Table 2. Bandgap of some solids
Material	E_g (eV)
Sr3.00N0.97O0.050Bi1.060	0.89
Ca₂InN	0
Na₃CuSnSe₄	2.07
NaAsSe₂	1.87